Table 3. Band gap of some solids
Material	$E_g$ (eV)
Zn3Pb3TeP2O14	4.9
RuP4	0.38
TlSbP2S6	2.34
Ni12P5	0
LiEuPSe4	2.0
ScV0.1P0.9O4	4.24